Hg5Pd2 (P4/mbm) was studied experimentally, and its unit cell equals a = 9.463 Å, c = 3.031 Å, 19.39 Å³ per atom.